Experimental results

composition	value (lab-measured) [eV]
Bi2O3 (P21/c, powder): Optical band gap of tetragonal beta-Bi2O3 (P-421c), powder of flower-shaped microspheres; lower than the 2.75 eV of monoclinic alpha-Bi2O3 (P21/c) of the same morphology (both from indirect Tauc fits)	2.24